| Crystal | Forbidden gap (eV) |
|---|---|
| Bi2Ti4O11 | 3.24 |
| Y3Al5O12 | 6.5 |
| Ba5(BO3)3F | 5.3 |
| TbCrO3 | 3.27 |